Bandgap
- KAl0.33Te1.67O6: 2.05 eV
- K₂EuSiSe₅: 2.0 eV
- K2Mg0.5Zn2.5Se4: 3.06 eV
- K₃Sb (α): 1.1 eV